Reported measurements

When GdAs (Fm-3m) is measured, the unit cell is a = 5.864 Å.

Researchers measured Sr4IrO6 (R-3c) and found that its unit cell is a = 9.734 Å, c = 11.892 Å, 14.79 Å³ per atom.

When GdCuMg (P-62m, polycrystal) is measured, the unit cell is a = 7.492 Å, c = 4.033 Å.

Researchers measured Ti0.92Nb0.08O0.0021 (Cmcm) and found that its unit cell is a = 2.964 Å, b = 5.068 Å, c = 4.687 Å.

Researchers measured KCuCl3 (P21/c) and found that its unit cell is 24.06 Å³ per atom.

Researchers measured ScCoGe (Pnma, powder) and found that its unit cell is b = 4.048 Å.

Researchers measured LaNiO3 (R-3c, powder, trigonal (rhombohedral) perovskite, hexagonal setting, 300 K) and found that its unit cell is a = 5.462 Å, c = 13.178 Å.

Researchers measured TbH10C4O10 (P21/c, 296 K) and found that its unit cell is 9.60 Å³ per atom.

When Ta5As4 (I4/m) is measured, the unit cell is a = 9.797 Å, c = 3.43 Å.

When C4HCl2O2 (P21/c, 296 K) is measured, the unit cell is 14.60 Å³ per atom.

When VOF3 (P21/c) is measured, the unit cell is a = 5.569 Å, b = 5.007 Å, c = 9.341 Å.

Researchers measured CaPb3 (Pm-3m) and found that its unit cell is a = 4.901 Å.

When In3Co (P42/mnm) is measured, the unit cell is a = 6.834 Å, c = 7.092 Å, 20.70 Å³ per atom.

When Er2CuB4O10 (P21/c) is measured, the unit cell is 8.94 Å³ per atom.

When LaAs (Fm-3m) is measured, the unit cell is a = 6.125 Å, 28.72 Å³ per atom.

When Rb6Si2O7 (P21/c) is measured, the unit cell is a = 6.686 Å, b = 9.114 Å, c = 11.211 Å.

Researchers measured BaGa2Si2O8 (C2/c) and found that its unit cell is 14.71 Å³ per atom.

Researchers measured H13C5NO (P212121, 100 K) and found that its unit cell is a = 4.815 Å, b = 8.518 Å, c = 15.624 Å, 8.01 Å³ per atom.

When As3Ir (Im-3) is measured, the unit cell is a = 8.467 Å, 18.97 Å³ per atom.

Researchers measured C8H13NO3 (P-1, 120 K) and found that its unit cell is a = 5.078 Å, b = 8.653 Å, c = 10.78 Å.

Researchers measured Cs3GaAs2 (P21/c) and found that its unit cell is a = 11.371 Å, b = 8.857 Å, c = 19.46 Å.

Researchers measured Ba0.68Sr0.32TiO3 (P4mm, tetragonal perovskite, 300 K) and found that its unit cell is a = 3.968 Å, c = 3.982 Å.

When Pr2NCl3 (Ibam) is measured, the unit cell is a = 6.851 Å, b = 13.531 Å.

When GeS0.79Se0.21 (Pnma) is measured, the unit cell is b = 3.68 Å.

Researchers measured NbN (Fm-3m, powder) and found that its unit cell is a = 4.389 Å.

When Mn3GaN0.92 (Pm-3m, 295 K) is measured, the unit cell is a = 3.888 Å.

Researchers measured H14PbC6I3N (P21/c, 293 K) and found that its unit cell is 14.77 Å³ per atom.

Researchers measured ZrTiSe4 (P2/m) and found that its unit cell is 23.13 Å³ per atom.

When C6H4ClN (P21/c, 100 K) is measured, the unit cell is 10.88 Å³ per atom.

Researchers measured CaSiO3 (P-1) and found that its unit cell is 12.18 Å³ per atom.

Researchers measured Ba0.75Sr0.25TiO3 (P4mm) and found that its unit cell is a = 3.977 Å, c = 3.988 Å.

When LaZnNi (P-62m) is measured, the unit cell is a = 7.285 Å, c = 3.938 Å.